Silicon(IV) selenide has a 2.4 eV gap.

The gap of TaReSi is 0 eV, as it is metallic.

UFe₂Si₂ is a metal (Eg = 0 eV).

The gap of Mn₅SiB₂ is 0 eV, as it is metallic.